Laboratory data

Measurements on C17H10N5O8S4 (P-1, 200.2 K) yield a unit cell of a = 9.543 Å, b = 11.055 Å, c = 11.867 Å.
Measurements on Cd3P2O8 (Cmce) yield a unit cell of a = 15.65 Å, b = 11.07 Å, c = 7.56 Å, 12.59 Å³ per atom.
By experiment, one obtains for TbIrGe2 (Immm, powder, orthorhombic YIrGe2-type) a unit cell of a = 4.271 Å, b = 15.985 Å, c = 8.833 Å.
Measurements on Ta1.03Se2 (P-6m2, 4-layer polytype, 295 K) yield a unit cell of c = 25.436 Å.
Measurements on YbTlPd (P-62m) yield a unit cell of a = 7.719 Å, c = 3.899 Å, 22.35 Å³ per atom.
Measurements on Ba0.96La0.04SnO3 (Pm-3m, doped, cubic perovskite) yield a unit cell of a = 4.122 Å.
By experiment, one obtains for VBiO4 (Pbcn) a unit cell of a = 5.06 Å, b = 12.02 Å, c = 5.332 Å, 13.51 Å³ per atom.
Measurements on Ag2NiFeF7 (Imma, powder) yield a unit cell of a = 7.345 Å, b = 10.345 Å, c = 7.692 Å.
By experiment, one obtains for K3NiO2 (P41212) a unit cell of a = 6.036 Å, c = 14.059 Å, 21.34 Å³ per atom.
By experiment, one obtains for Ca3ZrSi2O9 (P21/c) a unit cell of 13.05 Å³ per atom.
By experiment, one obtains for Ni0.5Cu0.5Fe2O4 (Fd-3m) a unit cell of a = 8.355 Å.
Measurements on VAg2O3F (P21/c, 153 K) yield a unit cell of 13.13 Å³ per atom.
By experiment, one obtains for CaIrO3 (Cmcm, powder) a unit cell of a = 3.146 Å, b = 9.864 Å, c = 7.299 Å.
By experiment, one obtains for P2O3 (P21/m) a unit cell of 16.60 Å³ per atom.
By experiment, one obtains for BaFe2P2 (I4/mmm) a unit cell of a = 3.84 Å, c = 12.442 Å.
Measurements on La0.17Co4Sb11.64 (Im-3, doped, filled skutterudite, 295 K) yield a unit cell of a = 9.055 Å.